LaFS0.51Se0.49's gap is approximately 2.35 eV.

Consider Ga4SnS7, which has a gap of about 3.1 eV.

Going from Cu3PS3Se to Sr2ScO3CuS, the gap rises from 2.06 eV to 3.17 eV.

The accepted value for the gap of RbCuZrS3 is about 1.44 eV.

For Pb0.8Sn0.2S, E_g = 1.22 eV.